(TaSe₄)₂I
Band gap: 0.26 eV

Zn₄B₆O₁₂Se
Band gap: 4.42 eV